Values from experiment

| compound | value [1e-8 eV cm], lab-measured |
|---|---|
| GaN (P63mc, film): Band-gap narrowing coefficient K of Si-doped GaN corrected to the strain-free state, in Eg = 3.415 eV + K n^(1/3), with n the free-electron concentration in cm-3 (about 1e17 to 1.1e19). Negative means the gap shrinks with Si doping. Band filling is excluded; room temperature; uncertainty 0.6 | -2.56 |
| GaN (P63mc, film): Band-gap narrowing coefficient K of Si-doped GaN strained on sapphire, in Eg = 3.429 eV + K n^(1/3), with n the free-electron concentration in cm-3 (about 1e17 to 1.1e19). Negative means the gap shrinks with Si doping. Band filling is excluded; room temperature; uncertainty 0.6 | -3.58 |